| Compound | $E_g$ (eV) |
|---|---|
| Tl₄CdI₆ | 2.8 |
| Fe(IO₃)₃ | 2.1 |
| Li₆PS₅I | 3.91 |
| ZrI₂ | 0.1 |